For UTl3, the band gap is zero. UGa3 has no band gap: it is a metal. What is the band gap of UFe2Ge2? It has none, as it is a metal. UIr is a metal (E_g = 0 eV).